The band gap is 3.61 eV in Sr18Ge9O5S31, against 2.5 eV in NiC2(SN)2. InSb2S4Cl possesses a band gap of 1.8 eV. RbCu2VS4 exhibits a band gap of 1.45 eV.